GdCrO3
Forbidden gap: 3.21 eV

PbGd2Te4
Forbidden gap: 0.46 eV

Gd3Al5O12
Forbidden gap: 5.87 eV

Gd4GaSbS9
Forbidden gap: 2.41 eV

Gd2Ti2O7
Forbidden gap: 3.5 eV

Gd4Ti(SeO)4
Forbidden gap: 0.38 eV

CsGdZnS3
Forbidden gap: 3.7 eV

Li4CdGe2S7
Forbidden gap: 3.6 eV

NbGe2
Forbidden gap: 0 eV

Li2In2GeSe6
Forbidden gap: 2.3 eV